For K₂Ag₂SnSe₄, Eg = 1.8 eV.

The band gap in RbAgSe₄ amounts to approximately 1.58 eV.

Al₂Ag₂Bi₂S₃Cl₈'s band gap is approximately 2.2 eV.

What is the band gap of CdAg? It has none, as it is a metal.